Tl₂CdGeSe₄ exhibits a forbidden gap of about 1.71 eV. Pb0.6Ge0.4Se possesses a forbidden gap of 0.4 eV. The conduction band of CuGaSnSe₄ lies 1.42 eV above its valence band. CsNi₂Se₂ is metallic, so its forbidden gap is 0 eV. The forbidden gap of ErMo₆Se₈ is 0 eV, as it is metallic. TlDyP₂Se₆ is known to have a forbidden gap of approximately 2.03 eV.